Take the forbidden gap of Cs3Bi to be 0.5 eV.

With a forbidden gap of about 2.42 eV, CsSnBrCl2 is a semiconductor.

The forbidden gap of CsNi2Se2 is 0 eV, as it is metallic.

Cs2Cd3Te4 has a 2.45 eV forbidden gap.

Going from CsZnLaTe3 to CsPb2Cl5, the forbidden gap rises from 2.12 eV to 4.27 eV.

Going from CsSmGeSe4 to CsZnYSe3, the forbidden gap rises from 2.2 eV to 2.41 eV.

Cs2MgSn3Se8 is a semiconductor with a forbidden gap of about 1.92 eV.

The conduction band of CsEuCl3 lies 2.91 eV above its valence band.